PRuTi is a metallic conductor, and has no band gap.

Take the band gap of Ti0.99Cu0.01O2 to be 3.08 eV.

Another example is Ti0.77Ge0.23O2, with a band gap of 3.03 eV.

E_g(Ti0.96Cu0.04O2) = 3.06 eV.